Gd4O4Se3 is characterized by an energy gap of about 1.46 eV. Consider InSbSe3, which has an energy gap of approximately 1.1 eV.